What is the forbidden gap of Sr0.93La0.07TiO3? It is approximately 3.15 eV. For PbCO₃, the forbidden gap is 4.4 eV. KSr₄B₃O₉ has a forbidden gap of about 3.91 eV. For Ti(SnO₂)₂, the forbidden gap is 1.5 eV. Bi₄O₇'s forbidden gap is 1.82 eV. The forbidden gap in YbVO₄ amounts to about 3.79 eV. The forbidden gap of La₃NbO₇ is 3.9 eV. Another example is BaSi₂O₂N₂, with a forbidden gap of approximately 6.6 eV. For ScCuCa0.05O2, E_g = 3.93 eV. How wide is the forbidden gap in EuO? It's 1.12 eV.